| formula | value [eV/atom], measured |
|---|---|
| Cu (Fm-3m, 1350 K): Mixing enthalpy of disordered fcc Cu-Pd with 70 at.% Pd at 1350 K, per atom of alloy, relative to pure solid Cu and Pd (negative is exothermic) | -0.09141 |
| Co (Fm-3m): Experimental mixing (formation) energy of the disordered fcc Co-Pt solid solution with 50 at.% Pt, per atom, relative to the pure metals; negative means that mixing releases heat | -0.1 |
| Cu (Fm-3m): Enthalpy of mixing of the disordered fcc Cu-Pt solid solution with 25 at.% Pt, per atom of alloy, from pure solid Cu and Pt (negative is exothermic) | -0.0977 |
| Cu (Fm-3m, 1350 K): Mixing enthalpy of disordered fcc Cu-Pd with 60 at.% Pd at 1350 K, per atom of alloy, relative to pure solid Cu and Pd (negative is exothermic) | -0.10503 |